Table 6. Band gap of some solids
Material	Eg (eV)
NaEr(MoO4)2	3.69
Na2ZnSn2S6	2.71
sodium metaantimonate	3.6
NaOsO3	0.1